Band gap
- Sr(RuO3)2: 0.4 eV
- La2O3: 6.0 eV
- DyNbO4: 4.93 eV
- Sr2NiTeO6: 3.71 eV
- SrCrO4: 2.44 eV
- Sr2CdGe2OS6: 3.13 eV